formula, source, formation enthalpy [kJ/mol]
CaH2 (Pnma), experimental, -181
"CoTe6O13 (R-3, at 298 K, by acid-solution calorimetry)", experimental, -2210
"Nd2O3 (P-3m1, powder, 298 K)", experimental, -1810
"NiF2 (P42/mnm, at 298 K, by fluorine bomb calorimetry)", experimental, -657
"LuCu5 (F-43m, give or take 0.02, by direct synthesis calorimetry)", experimental, -113
"YTaO4 (P2/c, powder, M' monoclinic, 298 K)", experimental, -2070
ZrAl (Cmcm), experimental, -106
ZrPd3 (P63/mmc), experimental, -338
MgB4 (Pnma), experimental, -72
CeO2 (Fm-3m), experimental, -1090
"GeO2 (P42/mnm, 298.15 K)", experimental, -580
"Cr23C6 (Fm-3m, 298 K)", experimental, -290
"LaN (Fm-3m, powder, 298 K)", experimental, -317
"AgIn5Te8 (P-42m, powder, 298 K)", experimental, -507
"Co3O4 (Fd-3m, 298 K)", experimental, -892
"Nb5Si3 (I4/mcm, give or take 0.025, at 298 K)", experimental, -516